Values from experiment

Researchers measured K2PtS2 (Immm) and found that its unit cell is a = 3.59 Å, b = 7.08 Å, c = 9.37 Å, 23.82 Å³ per atom.
When GdPd (Cmcm) is measured, the unit cell is a = 3.736 Å, b = 10.55 Å, c = 4.548 Å, 22.41 Å³ per atom.
When EuGa2Al2 (I4/mmm, 298 K) is measured, the unit cell is a = 4.339 Å, c = 10.967 Å.
Researchers measured HfAl1.12Cu0.88 (P63/mmc, 298 K) and found that its unit cell is c = 16.763 Å.
Researchers measured C28H16F6PS4 (P-421c, 298 K) and found that its unit cell is a = 13.407 Å, c = 6.638 Å, 10.85 Å³ per atom.
Researchers measured C8H6NO (P-1, 295 K) and found that its unit cell is 9.50 Å³ per atom.
Researchers measured Lu7Te2Pd2 (Imm2) and found that its unit cell is a = 3.884 Å, b = 15.19 Å, c = 9.448 Å, 25.34 Å³ per atom.
Researchers measured Bi0.86Sb0.14 (R-3m, 300 K) and found that its unit cell is a = 4.528 Å, c = 11.816 Å.